Nickel(II) chromite (NiCr2O4) exhibits a band gap of about 1.8 eV. The band gap of manganese chromite (2.5 eV) is narrower than that of DyV2BiO8 (2.66 eV). With a band gap of 2.3 eV, La3GaS5O is a semiconductor. Take the band gap of Y2InSbO7 to be about 2.62 eV. The band gap of Ca2FeOsO6 is 1.2 eV. What is the band gap of La2MnNiO6? It is approximately 1.4 eV. Consider SrPd3O4, which has a band gap of 0.22 eV. The accepted value for the band gap of YTiO3 is approximately 1.0 eV. How wide is the band gap in Pb2NbO2(SeO3)2Cl? It's 3.67 eV.